Band gap
- SnTe(PbSe)4: 0.14 eV
- Ba8Sn4S15: 2.31 eV